The valence and conduction bands of CH6BF4N3 are separated by around 6.42 eV. For C18H14N2O2S2, E_g = 2.46 eV. With a band gap of 3.2 eV, Cu2PHO5 is a wide-gap material. The band gap in U3F12(H2O) amounts to 3.8 eV.